- LaCo2P2 (I4/mmm, at 2 K, from Arrott plots of the magnetisation, on a single crystal): net moment (experimental) 0.92 μB per formula unit
- YFe3 (R-3m, at 2 K, by SQUID magnetometry, on a polycrystal): net moment (experimental) 5.32 μB per formula unit
- UAlIr (P-62m, at a low temperature, by magnetisation measurements, on a single crystal): net moment (experimental) 0.96 μB per formula unit
- UFe6Ga6 (Immm, at 5 K, by magnetisation, on a single crystal): net moment (experimental) 12.3 μB per formula unit